Sr2ZnGe2OS6
Energy gap: 3.3 eV

Cu2ZnSn0.3Ge0.7S4
Energy gap: 1.98 eV

yttrium titanium oxysulfide
Energy gap: 1.9 eV

iron sulfarsenide (FeAsS)
Energy gap: 0.78 eV